composition & method & value [dimensionless] \\
\hline
AlH3 (R-3c, powder, 295 K): Pressure derivative of the bulk modulus, K0' = dK/dP at zero pressure (positive: stiffens under compression), from a third-order Birch-Murnaghan fit to the room-temperature volume of alpha-AlH3 up to about 50 GPa; uncertainty 0.5 & experiment & 3.6 \\